Table 9. Band gap of some solids
Material	Eg (eV)
Cd₄SiSe₆	1.95
Y₃Si₅N₉O	4.0
Gd₂SiO₅	5.95
UPt₂Si₂	0
GdSi₂	0
Tl₄SiSe₄	1.7